Table 9. Band-gap energy of some solids
Material	E_g (eV)
TlPb2Br3I2	2.53
lead oxymolybdate (Pb2MoO5)	4.25
plumbous bromide	4.23
PbBi2Te4	0.2
SnPbO3	2.8
Cu2PbGeS4	1.55
V2PbO6	2.6
PbSb2S4	1.13
AuPb2	0
Pb0.85Sn0.15Te	0.11